$E_g$(SrBi2Nb2O9) = 3.43 eV. The bandgap in Li2Cd3(SeO3)4 amounts to about 4.88 eV. For CsB3O5, the bandgap is around 7.42 eV. ZnRh2O4 exhibits a bandgap of about 2.2 eV. C3H7NO2S exhibits a bandgap of approximately 4.68 eV. The bandgap of GeO2 (rutile) is 4.68 eV. The bandgap of Cu6Si6O24H12 is 3.8 eV. Take the bandgap of CdTiO3 to be 2.8 eV. What is the bandgap of La3WO6Cl3? It is around 3.84 eV. Zn0.07Ga0.93N0.93O0.07 has a bandgap of 2.89 eV.